Table 7. Bandgap of some solids
Material	Eg (eV)
MnS2	2.0
Na2Zn2S3	3.6
MnGa2S4	3.47
Cu3AsS3	1.0